ThC2 is metallic, so its gap is 0 eV.

Consider Cu(NCS)2, which has a gap of 1.3 eV.

The gap of KC6 is 0 eV, as it is metallic.

For SiC (α), the gap is approximately 3.0 eV.

C8H6Cl2N2 exhibits a gap of 3.8 eV.

Nb2CCl2 is a metal (E_g = 0 eV).

For KCdCO3F, the gap is about 5.11 eV.

Lu2C3 is a metallic conductor, and has no gap.

How wide is the gap in CuH3C4IN? It's about 2.28 eV.

B4.3C has a 2.09 eV gap.